Measured properties

By experiment, one obtains for HfGe2 (Cmcm, polycrystal) a Vickers hardness of 4.9 GPa. Measurements on Sb2S3 (Pnma, load 0.98 N) yield a Vickers hardness of 1.3 GPa. Measurements on TeO2 (P41212, load 0.049 N) yield a Vickers hardness of 4 GPa. By experiment, one obtains for Mg2Si (Fm-3m, polycrystal) a Vickers hardness of 5.3 GPa. By experiment, one obtains for CdTe (F-43m) a Vickers hardness of 0.59 GPa. By experiment, one obtains for TaC0.94 (Fm-3m, 98.3% dense, load 9.81 N) a Vickers hardness of 14 GPa. By experiment, one obtains for Cu8.79Ni1.07Fe0.13 (Fm-3m, load 9.81 N) a Vickers hardness of 0.85 GPa. By experiment, one obtains for FeS2 (Pnnm) a Vickers hardness of 10 GPa. Measurements on Fe2.96Mn0.04P (I-4, load 4.9 N) yield a Vickers hardness of 8.7 GPa. By experiment, one obtains for Pt0.958In0.042 (Fm-3m, load 9.81 N) a Vickers hardness of 1.4 GPa. By experiment, one obtains for TaW (Im-3m) a Vickers hardness of 5.7 GPa. By experiment, one obtains for Pt0.776Ni0.224 (Fm-3m, load 9.81 N) a Vickers hardness of 2.1 GPa. By experiment, one obtains for Zr (P63/mmc) a Vickers hardness of 0.89 GPa. By experiment, one obtains for SrRuO3 (Pnma, polycrystal, 97% dense, load 9.8 N) a Vickers hardness of 10 GPa. By experiment, one obtains for Fe3C (Pnma, (100) face, load 0.49 N, 295 K) a Vickers hardness of 11 GPa. Measurements on Ni (Fm-3m, polycrystal, load 0.245 N) yield a Vickers hardness of 0.95 GPa. Measurements on Ta3B2 (P4/mbm, load 0.49 N) yield a Vickers hardness of 27 GPa. By experiment, one obtains for PbSe (Fm-3m, polycrystal) a Vickers hardness of 0.44 GPa. Measurements on BaSO4 (Pnma, load 0.98 N) yield a Vickers hardness of 1.2 GPa. By experiment, one obtains for Yb4Hf3O12 (R-3, polycrystal, load 10 N) a Vickers hardness of 13 GPa. Measurements on MnWO4 (P2/c, (001) face, load 0.98 N) yield a Vickers hardness of 3.6 GPa. By experiment, one obtains for ZrTaB4 (P6/mmm, 97.5% dense, load 1 N) a Vickers hardness of 22 GPa. By experiment, one obtains for In2FeS4 (Fd-3m, polycrystal, load 0.1 N) a Vickers hardness of 3.1 GPa. Measurements on GaPO4 (P3121) yield a Vickers hardness of 7.1 GPa. By experiment, one obtains for Cr2AlC (P63/mmc, polycrystal) a Vickers hardness of 3.5 GPa. Measurements on Hf0.039Mo0.961 (Im-3m, load 9.81 N, 300 K) yield a Vickers hardness of 3 GPa. Measurements on B (R-3m) yield a Vickers hardness of 42 GPa. By experiment, one obtains for HfCuSn (P63mc, polycrystal) a Vickers hardness of 3.5 GPa. Measurements on ZnSe (F-43m, load 0.5 N, 295 K) yield a Vickers hardness of 1.1 GPa. Measurements on Mo (Im-3m, polycrystal, load 9.8 N, 300 K) yield a Vickers hardness of 1.8 GPa. Measurements on ZrB2 (P6/mmm, polycrystal, 97.9% dense, load 98 N) yield a Vickers hardness of 15 GPa. By experiment, one obtains for Al6.72Cu2.13Ni5.14 (Pm-3m, load 0.49 N) a Vickers hardness of 4.5 GPa.